[lab-measured] Ti3Al (P63/mmc): Maximum equilibrium solubility of Pd in alpha2 Ti3Al, as a share of all atoms, from Ti-Al-Pd phase-diagram studies (temperature and the site of Pd not stated); beyond it a Pd-rich second phase forms: value = 2.5 at.% Pd